The energy gap of Ce2CoIn8 is 0 eV, as it is metallic. Co2FeGa is a metal (E_g = 0 eV). LuGa5Co has an energy gap of 0 eV. It is a metal. How wide is the energy gap in cobalt diarsenide? It's 0.35 eV. Co4La3Sn13 has no energy gap: it is a metal. What is the energy gap of cobalt monoaluminide (CoAl)? It has none, as it is a metal. The energy gap of CeCo2Si2 is 0 eV, as it is metallic. CoGa3 has no energy gap: it is a metal. With an energy gap of around 4.6 eV, lithium cobalt(II) phosphate is a wide-gap material. PtCoO2 has no energy gap: it is a metal.